ScV0.5P0.5O4 is known to have a band gap of 3.46 eV.

The conduction band of K2V3O8 lies approximately 0.5 eV above its valence band.

ScV0.4P0.6O4 exhibits a band gap of 3.61 eV.

What is the band gap of V2O5? It is 2.24 eV.

V2O3 possesses a band gap of around 0.6 eV.

IrV2 is a metal, with no band gap.

What is the band gap of YV2Al20? It has none, as it is a metal.

NaVO3 is known to have a band gap of approximately 3.1 eV.

UNi2Si2 is a metallic conductor, and has no band gap.

UNi2Ga is a metallic conductor, and has no band gap.